Band gap
- LiNb0.75Ta0.25O3: 4.1 eV
- LiNb0.94Ta0.06O3: 3.87 eV
- TaB2: 0 eV
- (TaSe4)2I: 0.26 eV